The accepted value for the band gap of NaBiMo1.5W0.5O8 is 3.13 eV. The conduction band of IGZO lies 3.5 eV above its valence band. BiZn2VO6 is characterized by a band gap of 2.4 eV. C18H10Cl2O2S2 is a semiconductor. Its band gap is 2.08 eV. Take the band gap of Zn0.51Ga0.49N0.49O0.51 to be about 2.65 eV. Consider europium(III) oxide, which has a band gap of around 4.3 eV. Sodium nitrite (NaNO2) is characterized by a band gap of approximately 3.14 eV. With a band gap of 4.46 eV, Ba2GdSbO6 is a wide-gap material. Ba2Cd(BO2)6's band gap is approximately 4.59 eV. The conduction band of Sr3Sc2Cu2S2O5 lies about 3.14 eV above its valence band.